Another example is Bi2Mo0.94W0.06O6, with an energy gap of around 2.56 eV. W2Zr is a metal (Eg = 0 eV). For vanadium dodecaberyllide (VBe12), the energy gap is zero. BaV2SeO8 (Eg = 2.13 eV) is a semiconductor. For V3Pd, the energy gap is zero. Take the energy gap of strontium orthovanadate to be 3.75 eV. Vanadium oxymonochloride (VOCl) has a 2.0 eV energy gap. SrNb2V2O11 is a semiconductor. Its energy gap is approximately 2.01 eV. How wide is the energy gap in thulium vanadate? It's 3.7 eV. For DyV2BiO8, Eg = 2.66 eV.